The bandgap is 2.5 eV for Y₄Si₃S₁₂, 1.8 eV for KCuCe₂S₆, 2.2 eV for K₂CdSnS₄, 2.6 eV for NdSF, 2.91 eV for Cs₂Ga₂S₅, 2.8 eV for La₂S₃, 2.3 eV for Cu0.68Ga0.64Ge0.35S2, 4.13 eV for Li₄GeS₄, 2.43 eV for Hg₃AsS₄Br and 0 eV for ZrSiS.